- Pd (Fm-3m, film): unit cell (measured) a = 3.89 Å
- Mn3CoGe (P213, powder, 10 K): unit cell (measured) a = 6.37 Å
- RbCO2 (Pbam): unit cell (measured) a = 6.29 Å, b = 11.29 Å, c = 3.62 Å, 16.1 Å³ per atom
- Li2CdSnS4 (Pmn21, 295 K): unit cell (measured) a = 7.96 Å, b = 6.97 Å, c = 6.49 Å
- C6O5N4Cl2 (P212121, 170 K): unit cell (measured) a = 6 Å, b = 8.97 Å, c = 18.05 Å, 14.3 Å³ per atom
- Tl2HgSiTe4 (I-42m, powder): unit cell (measured) a = 8.39 Å, c = 7.04 Å
- Na3HS2O8 (P21/c, 100 K): unit cell (measured) 12.7 Å³ per atom
- Cs5Hg19 (I4/m): unit cell (measured) a = 11.8 Å, c = 10.81 Å
- SrCu2Si2 (I4/mmm): unit cell (measured) a = 4.2 Å, c = 10 Å, 17.6 Å³ per atom
- VO2 (P42/mnm, film, 220 nm): unit cell (measured) c = 2.86 Å
- KNb4O6 (P4/mmm): unit cell (measured) a = 4.14 Å, c = 8.26 Å, 12.9 Å³ per atom
- NiS2C10H8N6 (C2/m, powder, monoclinic layered, 298 K): unit cell (measured) a = 9.93 Å, b = 10.22 Å, c = 7.23 Å
- EuIn2As2 (P63/mmc): unit cell (measured) a = 4.21 Å, c = 17.89 Å
- Ce3Te4 (I-43d, powder, cubic Th3P4 type, 300 K): unit cell (measured) a = 9.54 Å
- PrCoO3 (Pm-3m): unit cell (measured) a = 3.78 Å, 10.8 Å³ per atom
- CsPbBr3 (Pnma, powder): unit cell (measured) c = 8.22 Å
- NaVH7C5N3O4 (P21/c, 100 K): unit cell (measured) 9.8 Å³ per atom
- Na3HTe (Pm-3m, powder, cubic antiperovskite, 300 K): unit cell (measured) a = 4.77 Å
- Ba3Nb2ZnO9 (P-3m1, powder): unit cell (measured) a = 5.79 Å, c = 7.1 Å
- Mn2Sb (P4/nmm, powder, 295 K): unit cell (measured) a = 4.08 Å, c = 6.54 Å
- C8H6BrN3O6 (P-1, 298 K): unit cell (measured) 11.6 Å³ per atom
- CuH8C5NClO2F2 (Pnma, 200 K): unit cell (measured) a = 16.48 Å, b = 6.81 Å, c = 7.64 Å, 10.7 Å³ per atom
- Zn(GaO2)2 (Fd-3m, powder): unit cell (measured) a = 8.34 Å
- YFe2Si2 (I4/mmm, powder): unit cell (measured) a = 3.91 Å, c = 9.92 Å